Table 7. Band-gap energy of some solids
Material	E_g (eV)
divanadium trioxide (V₂O₃)	0.6
Mg₃(VO₄)₂	3.85
V₃Sb	0
LiVCuO₄	2.15